Ru2Sc has a forbidden gap of 0 eV. It is a metal.

$E_g$(ScPdSb) = 0.23 eV.